Ba has a band gap of 0 eV. It is a metal.

The band gap in Ba₂AsSbSe₅ amounts to 1.43 eV.